Ba₃S(GeOS₃)'s band gap is 3.63 eV.

Ba₂Ca(BO₂)₆ ($E_g$ = 6.97 eV) is an insulator.